| Crystal | $E_g$ (eV) |
|---|---|
| CsBi₄Te₆ | 0.1 |
| NaBiMoWO₈ | 3.24 |
| Bi₆Fe₂Ti₃O₁₈ | 2.5 |
| Bi₂Se₃ | 0.27 |
| GdV₂BiO₈ | 2.6 |
| ZnBi₂O₆ | 1.8 |